{"formula": "NiH2O2 (P-3m1, 293 K)", "source": "experimental", "unit cell": "a = 3.127 Å, c = 4.606 Å, 7.80 Å³ per atom"}
{"formula": "CHON2 (P21/c, 102 K)", "source": "experimental", "unit cell": "10.54 Å³ per atom"}
{"formula": "Cr2H14C6S2N4O7 (P2/c, 298 K)", "source": "experimental", "unit cell": "10.53 Å³ per atom"}
{"formula": "H9C6N3Cl2O (P21/c, 90 K)", "source": "experimental", "unit cell": "10.35 Å³ per atom"}
{"formula": "C6H13O5N (P-1, 120 K)", "source": "experimental", "unit cell": "8.23 Å³ per atom"}
{"formula": "Fe3O4 (Fd-3m, 10 K)", "source": "experimental", "unit cell": "a = 8.385 Å, 10.53 Å³ per atom"}
{"formula": "C10H10Cl4N2Zn (P21/c, 173 K)", "source": "experimental", "unit cell": "12.59 Å³ per atom"}
{"formula": "HgTe2O2F10 (C2/c, 100 K)", "source": "experimental", "unit cell": "15.53 Å³ per atom"}
{"formula": "Ag3AuSe2 (I4132)", "source": "experimental", "unit cell": "a = 9.965 Å, 20.62 Å³ per atom"}
{"formula": "LaSbSe2O (P4/nmm, powder)", "source": "experimental", "unit cell": "a = 4.143 Å, c = 14.345 Å"}
{"formula": "N2H14SnC4Cl4 (P21/c, 202 K)", "source": "experimental", "unit cell": "11.67 Å³ per atom"}
{"formula": "InTaO4 (P2/c, powder)", "source": "experimental", "unit cell": "a = 4.829 Å, b = 5.779 Å, c = 5.159 Å"}
{"formula": "TeH8C4Cl4O2 (P21/m, 173 K)", "source": "experimental", "unit cell": "13.96 Å³ per atom"}
{"formula": "Ba0.7Sr0.27Eu0.03Al2O4 (P63)", "source": "experimental", "unit cell": "c = 8.689 Å"}
{"formula": "PdPbO2 (Imma, powder)", "source": "experimental", "unit cell": "b = 9.455 Å"}
{"formula": "N2H10SiC6F6 (P2/c, 100 K)", "source": "experimental", "unit cell": "9.40 Å³ per atom"}